The band gap is 0 eV for HgMg2 and 3.54 eV for CaMg2AlN3.